Some typical values of the band gap are 1.9 eV for PrZnAsO, 3.73 eV for AlSnBO4, 3.4 eV for Nb2O5, 2.97 eV for TiOF2, 0.12 eV for V6O13, 2.9 eV for VAl(TeO4)2, 4.96 eV for Rb2HC3N3O3, 2.6 eV for CsAu(IO3)4, 3.1 eV for Bi12TiO20 and 1.2 eV for GdMnO3.